- YbNi2B2C (I4/mmm, powder): unit cell (experimental) c = 10.61 Å
- ScPdSn (P-62c): unit cell (experimental) c = 7.11 Å
- GaFe3 (Pm-3m): unit cell (experimental) a = 3.68 Å, 12.4 Å³ per atom
- H6C3I3N2 (R3c, 295 K): unit cell (experimental) a = 12.83 Å, c = 19.45 Å, 16.5 Å³ per atom
- Cu4NiSi2S7 (C2): unit cell (experimental) a = 11.55 Å
- K2FeCu3S4 (I4/mmm, powder, tetragonal ThCr2Si2 type, 1.7 K): unit cell (experimental) a = 3.86 Å, c = 13.03 Å
- BaFe2P2 (I4/mmm): unit cell (experimental) a = 3.84 Å, c = 12.44 Å
- BaSiF6 (R-3m): unit cell (experimental) a = 7.17 Å, c = 6.99 Å, 13.0 Å³ per atom
- SrFe4As12 (Im-3, polycrystal): unit cell (experimental) a = 8.35 Å
- C8H7CuIN3 (P-1, 298 K): unit cell (experimental) 11.8 Å³ per atom
- NiSb2 (Pnnm): unit cell (experimental) a = 5.18 Å, b = 6.32 Å, c = 3.84 Å, 21.0 Å³ per atom
- Sr2P2H10CCl2O11 (P21/c, 120 K): unit cell (experimental) 11.2 Å³ per atom